Experimental results

Co2TiAl (Fm-3m) | experimental | saturation moment per atom 0.185 μB
Sr2CrOsO6 (R-3, polycrystal, 4.5 K) | experimental | saturation moment per atom 0.022 μB
CeCo4Al (P6/mmm, 4 K) | experimental | saturation moment per atom 0.3333 μB
Co3Sn1.8In0.2S2 (R-3m, 5 K) | experimental | saturation moment per atom 0.096 μB
PrCo9Si4 (I4/mcm, tetragonal derivative of NaZn13 type, 1.8 K) | experimental | saturation moment per atom 0.2357 μB
SrCoO3 (Pm-3m, cubic perovskite) | experimental | saturation moment per atom 0.5 μB
Fe0.333Co0.333Ni0.333 (Fm-3m, 5 K) | experimental | saturation moment per atom 1.702 μB
EuAuAs (P63/mmc, in the basal plane, 1.7 K) | experimental | saturation moment per atom 2.4 μB